Ti₃GaO is a metal, with no band gap. Ti₄Ir₂O is a metallic conductor, and has no band gap. The conduction band of TiOF₂ lies approximately 2.97 eV above its valence band. The accepted value for the band gap of Cs₂TiBr₆ is 1.8 eV. It takes around 1.0 eV to lift an electron across the band gap of YTiO₃. Ti₅Si₃ is metallic, so its band gap is 0 eV. $E_g$(SnZr0.58Ti0.42Se3) = 0.78 eV. PbHg₃Ti₄O₁₂ exhibits a band gap of 2.12 eV. Ti₇₀Nb₃₀ is a metal, with no band gap. Ti₂In₅ has no band gap: it is a metal.